Reported measurements

KH13C4N2O2 (P21/c, 153 K) by measurement -> unit cell 9.8 Å³ per atom
U3O10 (P21/c) by measurement -> unit cell 15.4 Å³ per atom
FeP4 (C2/c) by measurement -> unit cell a = 5.05 Å, b = 10.41 Å, c = 11.07 Å
LaB2C2 (P42/mmc) by measurement -> unit cell a = 3.82 Å, c = 7.92 Å, 11.6 Å³ per atom
NH12CoC6PO9 (P-1, 110 K) by measurement -> unit cell 9.8 Å³ per atom
TeO2 (P212121, 296 K) by measurement -> unit cell a = 4.34 Å
ScNi6Ge6 (P6/mmm) by measurement -> unit cell a = 10.15 Å, c = 7.81 Å, 13.4 Å³ per atom
NH4Hg2SCl3O3 (Cmc21) by measurement -> unit cell a = 5.96 Å, b = 22.25 Å, c = 6.96 Å
Ba3Y3.997Bi0.003O9 (R3) by measurement -> unit cell a = 6.09 Å, c = 25.18 Å
Nb3Sb (Pm-3n, 50 K) by measurement -> unit cell a = 5.25 Å
Zn2Si3Pb4SO15 (P21) by measurement -> unit cell 14.4 Å³ per atom
BaMgF4 (Cmc21, orthorhombic BaZnF4 type, Cmc21 setting) by measurement -> unit cell a = 4.13 Å, b = 14.52 Å, c = 5.82 Å
Ce3Al (P63/mmc) by measurement -> unit cell a = 7.04 Å, c = 5.45 Å, 29.3 Å³ per atom
H8S2N2O5 (Pnma) by measurement -> unit cell a = 7.13 Å, b = 6.08 Å, c = 15.06 Å, 9.6 Å³ per atom
VSb2O5 (C2/c) by measurement -> unit cell a = 18.03 Å, b = 4.8 Å, c = 5.5 Å
LaS (Fm-3m) by measurement -> unit cell a = 5.79 Å, 24.2 Å³ per atom